Rb4CuSb2Cl12
Band gap: 0.9 eV

Rb2PdC2
Band gap: 2.77 eV